Table 2. Forbidden gap of some solids
Material	E_g (eV)
BiNiO₃	1.1
Ba₃In₂Cu₂S₂O₅	1.77
Sr3.00N0.92O0.060Sb1.00	1.15
CsZn0.25W1.75O6	3.5
Ba₂ScSbO₆	4.2
CdSiO₃	5.1
Y₃GaO₆	5.49
Nd₂Sn₂O₇	3.5
Bi₂O₂(OH)(NO₃)	3.24
SrAl₂O₄	6.5